RbZn4As3 possesses a band gap of approximately 0.58 eV.

Ba2As2S5 is a semiconductor with a band gap of approximately 2.02 eV.